The valence and conduction bands of CoC₂(SN)₂ are separated by around 3.2 eV. The bandgap of Y₂Co₁₇ is 0 eV, as it is metallic. The conduction band of BiCoO₃ lies about 1.7 eV above its valence band. CoSbS exhibits a bandgap of 0.69 eV. Co₂FeGa has a bandgap of 0 eV. It is a metal. CoHf₂ is metallic, so its bandgap is 0 eV. What is the bandgap of PuCoGa₅? It has none, as it is a metal. CoAs₂ is characterized by a bandgap of about 0.35 eV. Co₃Si is a metal, with no bandgap. KCo₂As₂ is a metal, with no bandgap.